What is the band gap of Ba2As2S5? It is 2.02 eV.

Another example is GaAs0.4P0.6, with a band gap of about 2.1 eV.

CaPtAs is a metal (E_g = 0 eV).

What is the band gap of CaAs3? It is approximately 0.17 eV.

Gallium arsenide (GaAs) possesses a band gap of 1.42 eV.

Ga0.25Al0.75As is a semiconductor. Its band gap is 2.0 eV.

Rb7NbAs4 possesses a band gap of 1.8 eV.

As3W2 is metallic, so its band gap is 0 eV.

Take the band gap of Li0.2Na0.8AsSe2 to be about 1.57 eV.

The conduction band of indium monoarsenide lies 0.36 eV above its valence band.